Na₃PS₄ has a 4.05 eV bandgap.

For CuP₂, Eg = 1.55 eV.

For Cd₂P₂Se₆, the bandgap is 2.28 eV.

CeRu₄P₁₂ has a bandgap of 0.08 eV.

Pb₃P₂S₈ (Eg = 2.4 eV) is a semiconductor.

InP is known to have a bandgap of around 1.35 eV.